Table 7. Energy gap of some solids
Material	Eg (eV)
titanium oxydifluoride	2.97
CF0.5	2.2
lithium barium fluoride (LiBaF₃)	9.8
CsIO₂F₂	4.5